Experimental results

MnSi (P213, cubic B20, 300 K) | experimental | elastic constant C12 86.96 GPa